CrB2 is a metallic conductor, and has no band gap. RbZn2BBr2O3 exhibits a band gap of 5.79 eV. The band gap of BeAu is 0 eV, as it is metallic. UAu2Si2 is a metal (E_g = 0 eV). CaAu5 is a metal, with no band gap. The valence and conduction bands of KPAuSe3 are separated by 1.93 eV.